Sb2Pt (Pa-3, polycrystal): Upper bound on the solubility of Sn on the Sb site of PtSb2: the lowest nominal x tried in PtSb2-xSnx at which powder X-ray diffraction shows a second phase (x = 0.1 is 5% of the Sb atoms); more lightly doped samples were single-phase pyrite type by measurement -> value 0.1 Sn atoms per formula unit
CeIn5Ir (P4/mmm): Highest Sn content x in CeIrIn5-xSnx (Sn replacing In) at which a resistive superconducting transition is still seen above about 0.4 K; Sn suppresses the transition, which is at 1.2 K in undoped CeIrIn5 by measurement -> value 0.03 Sn atoms per formula unit